Take the energy gap of Cd₄SiS₆ to be 2.75 eV. Al₄SiC₄ has a wider energy gap (2.5 eV) than Ba0.42Sr0.58Si2 (1.17 eV). Gadolinium disilicide is a metallic conductor, and has no energy gap.